LaRh₂ is a metallic conductor, and has no band gap.

E_g(La₃TaO₇) = 4.6 eV.

LaNi₂ is metallic, so its band gap is 0 eV.

Going from LaOCuS to LaOI, the band gap rises from 3.1 eV to 4.82 eV.

La₃WO₆Cl₃ exhibits a band gap of 3.84 eV.

La₂CrO₆ is a semiconductor with a band gap of 2.39 eV.

LaLuO₃ is an insulator whose band gap is 5.6 eV.

LaGe₂ is a metal (E_g = 0 eV).

LaNi₃Cu₂ is a metallic conductor, and has no band gap.